Table 6. Bandgap of some solids
Material	E_g (eV)
CdSnSCl₂	2.87
cadmium antimonide	0.45
BaCdGeSe₄	1.77
cadmium gallate (CdGa₂O₄)	3.5
Cd₂BiVO₆	2.78
Na₆Cd₇S₁₀	2.62
Cd(InTe₂)₂	1.15
Cd0.9Zn0.1Te	1.57
Li₄CdSn₂S₇	2.59
Cd0.37Zn0.63Se	2.23